Lithium zinc thiophosphate has a band gap of around 3.38 eV. EuFe₂P₂ has no band gap: it is a metal. The band gap of trinickel phosphide (Ni₃P) is 0 eV, as it is metallic. Ca₂CdP₂ is a semiconductor. Its band gap is around 1.98 eV.